Experimental results

- ScN (Fm-3m, film): Position of the disorder-activated one-phonon acoustic Raman peak of rocksalt Sc0.12Ti0.88N (88% of Sc replaced by Ti); it rises with Ti content, from about 200 cm-1 at 19% Ti: value (experimental) 310 cm-1
- ZrN (Fm-3m): Frequency of the transverse acoustic band's Raman peak (phonon density-of-states maximum) under a pressure of 27 GPa, up from 179 cm-1 at 0.2 GPa: value (experimental) 196 cm-1
- AgGaSe2 (I-42d, powder): Frequency of the A1 Raman mode (Se motion) once all the Ag in AgGaSe2 is replaced by Cu; across Ag1-xCuxGaSe2 it rises smoothly from 177 cm-1 at x = 0 to this value at x = 1: value (experimental) 184 cm-1
- TePb (Fm-3m, 295 K): Approximate wavenumber of the lower of two local vibrational modes assigned to Gd impurities in PbTe, at room temperature (Gd content not stated in the abstract): value (experimental) 155 cm-1
- MgSiO3 (Pnma, polycrystal): Crystal-field splitting of the 3d levels of Fe2+ on the Mg site of Mg0.94Fe0.06SiO3 perovskite, from its absorption bands with the ground-state splitting taken as 500 cm-1: value (experimental) 6835 cm-1
- MnF2 (P42/mnm): Excitation energy above the ground state of the infrared-active s0-f impurity magnon pair mode (one spin deviation on the Ni, one on its Mn neighbours) that an isolated Ni2+ impurity on a Mn site introduces in antiferromagnetic MnF2; dilute limit: value (experimental) 168 cm-1
- NbTe4 (P4/mcc, 295 K): Approximate frequency of the additional Ta-like high-frequency Eg Raman mode in mixed Nb1-xTaxTe4 crystals at intermediate Ta fractions, at room temperature; it stays near its TaTe4 frequency, while the Nb-like Eg mode stays near 213 cm-1 (two-mode behaviour): value (experimental) 170 cm-1
- HgTe (F-43m, 300 K): Frequency (not a shift) of the strongest component of the HgTe-like TO phonon band in n-type Hg1-xCdxTe with x = 0.20, at 300 K: value (experimental) 122.6 cm-1
- ZrS3 (P21/m): Raman wavenumber of the Bg(4) mode with 80% of the Zr replaced by Ti (Zr0.2Ti0.8S3), down from 245 cm-1 in ZrS3: value (experimental) 230 cm-1
- SiO2 (P3221, 293 K): Frequency of the highest mixed Si-O-Ge Raman line, absent from both pure oxides, in alpha-quartz-type Si1-xGexO2 with 98.2% of Si replaced by Ge (x = 0.982): value (experimental) 1022.6 cm-1
- Sn (I41/amd, 300 K): Frequency of the Eg Raman mode (in-plane optical phonon) of β-Sn compressed to 10.86 GPa at 300 K, up from 125.1 cm-1 at 0 GPa: value (experimental) 171 cm-1
- Ga2O3 (R-3c, film): Frequency of the lower A2u infrared TO phonon of corundum Ga2O3 with 26% of Ga replaced by Al; up from 271.5 cm-1 with no Al: value (experimental) 289.7 cm-1
- TiS3 (P21/m): Frequency of the Raman A3g mode with all Ti replaced by Zr (ZrS3); across Ti1-xZrxS3 it falls nearly linearly with Zr content from 179 cm-1 in pure TiS3: value (experimental) 154 cm-1
- Ga2O3 (R-3c, film): Frequency of the second-lowest Eu infrared TO phonon of corundum Ga2O3 with 36% of Ga replaced by Al; up from 332.4 cm-1 with no Al: value (experimental) 359.5 cm-1
- AgCl (Fm-3m, 295 K): Red shift (decrease in energy) of the indirect absorption edge of rock-salt AgCl on going from ambient pressure to 50 kbar quasihydrostatic pressure at 295 K; positive means the edge moves to lower energy: value (experimental) 350 cm-1
- ZnCu2GeSe4 (I-42m, film): Raman frequency of the main selenide-like mode of Cu2ZnGeSe4 with 27% of the Se replaced by S (the strongest line there; it fades and vanishes as the S fraction rises towards 50%): value (experimental) 206 cm-1
- GeTe (R3m, 300 K): Full width at half maximum reached by the Raman E mode of rhombohedral GeTe at 300 K when compressed in neon up to its transition near 4 GPa; it increases from 21 cm-1 at ambient pressure: value (experimental) 34 cm-1
- C24H12 (P21/c): Frequency of the additional Ag Raman lattice mode that appears when coronene is compressed to 0.26 GPa and turns from the gamma to the beta polymorph (both P21/n); at ambient pressure the gamma form shows lattice modes at 60.5 and 89.6 cm-1: value (experimental) 42.6 cm-1
- Sc (P63/mmc): Approximate frequency of the Raman-active E2g phonon of hcp Sc at a pressure of 18.8 GPa, up from 139 cm-1 at ambient pressure: value (experimental) 150 cm-1
- C6H6 (Pbca, film): Position of the lower component of the first strong vibronic exciton absorption doublet (0-0 plus an E2g vibration; not the band gap) in a very thin crystal strongly strained in its plane by cooling in contact with quartz (tensile, from the expansion mismatch; amount of strain and crystal face not stated). It lies at 38351 cm-1 in the unstressed crystal, so the strain shifts it to lower energy: value (experimental) 38335 cm-1
- Mg2Si (Fm-3m, 295 K): Frequency of the Raman-active F2g phonon of Mg2Si with 0.96 at% Sb (taken to replace Si, not Mg) at room temperature, down from 258.7 cm-1 in the undoped crystal: value (experimental) 256.2 cm-1
- MoSe2 (P63/mmc, nanostructure, 4 layers, 4 K): Shift of the A1g Raman mode at 4 K, Cl-doped minus undoped (negative = softer), in 3-5 layer MoSe2 implanted with 1e14 Cl/cm2 and annealed; attributed to coupling with the donated electrons: value (experimental) -2.31 cm-1
- Te (P3121): Far-infrared photoconductivity peak assigned to exciting a hole from the shallow Sb (or Bi) acceptor in Te, at zero field and liquid-helium temperature; much stronger in Sb-doped than in undoped crystals: value (experimental) 11 cm-1
- MgO (Fm-3m): Photon energy at the peak of the higher of two strong ultraviolet absorption bands that trace Fe3+ introduces inside the band gap of MgO (5.7 eV): value (experimental) 46000 cm-1
- InAs (P63mc, nanostructure, along c): Frequency of the local vibrational mode of an isolated Si atom on an In site in wurtzite InAs, for vibration along the c axis (the mode's absolute wavenumber, not a shift): value (experimental) 355 cm-1
- Cd(GaO2)2 (Fd-3m, powder, 295 K): Photon energy of the photoluminescence excitation maximum of the host's self-activated emission with 40% of the Cd in CdGa2O4 replaced by Zn, up from 30,581 cm-1 without Zn (an excitation peak that follows the gap, not an absorption edge): value (experimental) 35286 cm-1
- FePSe3 (R-3, nanostructure, 4 layers, 4 K): Frequency of the nearly degenerate Eg-derived in-plane Fe Raman phonon pair in four-layer FePSe3 in the antiferromagnetic state, with the coupling to the magnon taken out; 0.7 cm-1 lower than the 115.2 cm-1 of a 96 nm flake: value (experimental) 114.5 cm-1
- WS2 (P63/mmc, film, 1 layer): Wavenumber (not a shift) of the higher of two weak extra Raman peaks that appear in monolayer WS2 when Sn replaces W (about 8% of W sites after 10 min of doping); the host's own peaks show no apparent shift: value (experimental) 397 cm-1
- SrTiO3 (Pm-3m, film): Approximate position of the higher of two infrared reflectance features of (SrTiO3)n/(CaTiO3)n superlattices that remain after subtracting a fitted mix of SrTiO3 and CaTiO3 film spectra, ascribed to Ti-O vibrations at the interfaces: value (experimental) 560 cm-1
- GaAs (P63mc, nanostructure): A1(TO) phonon frequency of a wurtzite GaAs nanowire at the largest uniaxial compression along c (compressive end of a c-axis strain range quoted as ±2%, basal plane expanding; not biaxial in-plane strain), up from 265.5 cm-1 unstrained. Room temperature: value (experimental) 272.2 cm-1
- TaTe4 (P4/mcc, 295 K): Frequency of the second-lowest Eg Raman mode (Te-dominated) with all Ta replaced by Nb (x = 1 in Ta1-xNbxTe4), up smoothly from 93.1 cm-1 in TaTe4 (x = 0), at room temperature: value (experimental) 98.9 cm-1
- BaLiF3 (Pm-3m): Activation energy (barrier height, positive) for non-radiative decay of the Co2+ 4T2 excited state to the 4T1 ground state, in BaLiF3 with 0.44 mol% Co on octahedral sites; uncertainty 28 cm-1: value (experimental) 575 cm-1